| Crystal | $E_g$ (eV) |
|---|---|
| Ba3Ir4Ge16 | 0 |
| iridium disulfide (IrS2) | 0.9 |
| iridium | 0 |
| potassium lead chloride (KPb2Cl5) | 4.79 |
| KHg | 0 |
| KTaO3 (perovskite) | 3.57 |
| KCu3S2 | 1.46 |
| potassium triniobate | 3.7 |
| potassium iodate (KIO3) | 4.02 |
| potassium iodide | 6.2 |